| Material | Band gap (eV) |
|---|---|
| Ga0.85In0.15Se | 1.89 |
| Pb3Se2Br2 | 1.48 |
| Ga2.25As0.75Se2.25 | 1.7 |
| RbAgSe4 | 1.58 |